Reported measurements

formula, source, transverse speed of sound [km/s]
"Fe (Im-3m, 298 K)", experimental, 3.3